Gap
- Co9S8: 0 eV
- La5Ti2CuS5O7: 1.9 eV
- GaS0.37Se0.63: 2.24 eV
- Cu3AsS3: 1.0 eV